Experimental results

Measurements on ScMn6Ge6 (P6/mmm, powder, for Mn, 1.5 K) yield an ordered moment of 2.1 μB. By experiment, one obtains for Ba2Y(CuO2)3 (P4/mmm, powder, for Cu) an ordered moment of 0.66 μB. By experiment, one obtains for LiCrGe2O6 (P21/c, for Cr) an ordered moment of 2.3 μB. Measurements on RbMnBi (P4/nmm, powder, for Mn, 4.2 K) yield an ordered moment of 4.2 μB. Measurements on CeRhGe3 (I4mm, powder, for Ce) yield an ordered moment of 0.45 μB. Measurements on Co2GeO4 (Fd-3m, roughly, for Co) yield an ordered moment of 3 μB. By experiment, one obtains for Mn5O8 (C2/m, give or take 0.2, the largest of three sites, at 9 K, by neutron diffraction, on a powder, for Mn) an ordered moment of 3.8 μB. By experiment, one obtains for NdAlCo4 (P6/mmm, for Co, 2 K) an ordered moment of 1.1 μB. By experiment, one obtains for YCo4Si (P6/mmm, powder, hexagonal CaCu5-type, for Co, 5 K) an ordered moment of 0.56 μB. By experiment, one obtains for UCoGa (P-62m, hexagonal ZrNiAl-type, for U, 2 K) an ordered moment of 0.74 μB. By experiment, one obtains for LaMn2Ge1.9Si0.1 (I4/mmm, ThCr2Si2-type tetragonal, for Mn, 14 K) an ordered moment of 3 μB. By experiment, one obtains for BaNd2CoO5 (Immm, powder, for Co, 1.5 K) an ordered moment of 3.1 μB. By experiment, one obtains for GaV4S8 (R3m, the larger of two sites' moments, at 1.5 K, by neutron diffraction, on a powder, for V) an ordered moment of 0.3 μB. Measurements on RbMoOPO4Cl (P4/nmm, at 1.5 K, by neutron diffraction, on a powder, for Mo) yield an ordered moment of 0.53 μB. Measurements on CaMn2Sb2 (P-3m1, for Mn) yield an ordered moment of 3.5 μB. Measurements on EuCuAs (P63/mmc, powder, hexagonal BeZrSi-type, for Eu, 1.5 K) yield an ordered moment of 7 μB.